The conduction band of Ba2ZnTeO6 lies about 3.52 eV above its valence band. It takes about 2.63 eV to lift an electron across the band gap of Ag2Mo2O7. KY(WO4)2 is characterized by a band gap of about 4.3 eV. Another example is Sr2WO5, with a band gap of 4.0 eV. It takes 5.05 eV to lift an electron across the band gap of Ca2SnO4. The conduction band of Ce2O3 lies 2.4 eV above its valence band.